Laboratory data

| compound | magnetic order, experimental |
|---|---|
| TbZn (Pm-3m, by neutron diffraction) | ferromagnetic |
| TbInAu (P-62m, noncollinear, with k = (0, 0, 1/2), at 1.5 K, by neutron diffraction, on a polycrystal) | antiferromagnetic |